Table 8. Band-gap energy of some solids
Material	Eg (eV)
Cu0.665Ga0.635Ge0.36S2	2.28
calcium sulphide (CaS)	4.4
K2Hg3Ge2S8	2.7
thallium bismuth sulfide	0.4
rhodium(III) sulfide	0.8
La(OH)SO4	5.18